Reported measurements

formula & method & unit cell \\
\hline
Ti0.6V0.4 (Im-3m) & experiment & a = 3.19 Å \\
RbLaS2 (R-3m, 293 K) & experiment & a = 4.3 Å, c = 22.93 Å, 30.5 Å³ per atom \\
CoS2 (Pa-3, powder, 298 K) & experiment & a = 5.53 Å \\
BaBOF3 (P21/c, 296 K) & experiment & 12.9 Å³ per atom \\